The band gap of CdIn2Se2S2 (1.95 eV) is narrower than that of Pb2TiOF(SeO3)2Cl (3.34 eV). Tl2Ge2Se5 is a semiconductor with a band gap of about 2.0 eV. CuGaS1.5Se0.5 is a semiconductor whose band gap is around 2.29 eV.